Band gap
- potassium lead chloride (KPb₂Cl₅): 4.79 eV
- Cs₄MnSb₂Cl₁₂: 2.98 eV
- Cs3Sb1.7Bi0.3Cl9: 2.85 eV
- triniobium octachloride (Nb₃Cl₈): 1.12 eV
- cesium sodium indium chloride (Cs₂NaInCl₆): 4.9 eV
- C₁₈H₁₀Cl₂O₂S₂: 2.08 eV